AuTl2 is a metallic conductor, and has no energy gap. The energy gap of Ce3Sb4Au3 is around 0.07 eV. Au3Cu has no energy gap: it is a metal. AuTh2 is metallic, so its energy gap is 0 eV.